The band gap is 3.9 eV for La4Ti3O12 and 3.9 eV for La2TiZnO6.